The conduction band of gadolinium niobate (GdNbO4) lies about 4.93 eV above its valence band.

The band gap of Nb21S8 is 0 eV, as it is metallic.